Task: give the experimental result for C7H11N3O (P-1, 296 K).
Answer: unit cell 8.93 Å³ per atom

Q: What unit cell has been measured for TaVO5 (Pnma)?
A: a = 11.86 Å, b = 5.516 Å, c = 6.928 Å, 16.19 Å³ per atom.

Q: What unit cell has been measured for Pu3Si2 (P4/mbm)?
A: a = 7.483 Å, c = 4.048 Å.

Q: What unit cell has been measured for YVO4 (I41/amd)?
A: a = 7.1 Å, c = 6.27 Å.

Task: give the experimental result for LiPd (Pm-3m).
Answer: unit cell a = 2.977 Å, 13.19 Å³ per atom

Q: What unit cell has been measured for YbSe (Fm-3m)?
A: a = 5.867 Å, 25.24 Å³ per atom.

Q: What unit cell has been measured for NdOsO4 (Pna21)?
A: a = 14.859 Å, b = 7.55 Å, c = 5.487 Å, 12.82 Å³ per atom.

Task: give the experimental result for SiO2 (C2/c).
Answer: unit cell 17.22 Å³ per atom

Q: What unit cell has been measured for CdGeP2 (I-42d)?
A: a = 5.74 Å.

Q: What unit cell has been measured for LiMn2O4 (Fd-3m, powder, 298 K)?
A: a = 8.24 Å.

Task: give the experimental result for SrZnPF (P4/nmm).
Answer: unit cell a = 4.032 Å

Q: What unit cell has been measured for LaNi12B6 (Cmc21)?
A: a = 9.598 Å, b = 7.414 Å, c = 11.075 Å, 10.37 Å³ per atom.

Q: What unit cell has been measured for CaMnSi2O6 (C2/c)?
A: 11.65 Å³ per atom.

Q: What unit cell has been measured for Bi2S2ICl (Pnma)?
A: a = 8.318 Å, b = 4.091 Å, c = 9.976 Å.

Task: give the experimental result for BaCd4Pt2 (P42/mnm, 293 K).
Answer: unit cell a = 8.372 Å, c = 4.462 Å, 22.34 Å³ per atom

Q: What unit cell has been measured for LiNbO3 (R3c, ferroelectric R3c, hexagonal setting)?
A: a = 5.143 Å, c = 13.844 Å.

Q: What unit cell has been measured for VPt2 (Immm)?
A: a = 2.73 Å, b = 3.8 Å, c = 8.323 Å, 14.39 Å³ per atom.

Q: What unit cell has been measured for SnSe (Pnma, orthorhombic (GeS-type, Pnma), paper's setting)?
A: c = 11.48 Å.

Q: What unit cell has been measured for C2H3O2N5 (P212121, 293 K)?
A: a = 3.607 Å, b = 9.299 Å, c = 14.057 Å, 9.82 Å³ per atom.

Task: give the experimental result for Na1.14Mg1.83Al4.74Si1.23O12 (P63/m, hexagonal NAL, 300 K).
Answer: unit cell a = 8.736 Å, c = 2.77 Å

Q: What unit cell has been measured for NdNi2As2 (P4/nmm)?
A: a = 4.047 Å, c = 9.86 Å, 16.15 Å³ per atom.

Q: What unit cell has been measured for Er5Pd2In4 (Pbam, powder, 295 K)?
A: a = 17.985 Å, b = 7.951 Å, c = 3.597 Å.

Task: give the experimental result for C20H22CuO4 (P-1, 200 K).
Answer: unit cell 9.38 Å³ per atom

Q: What unit cell has been measured for Ag0.85Sb0.15 (P63/mmc)?
A: a = 2.962 Å, c = 4.799 Å.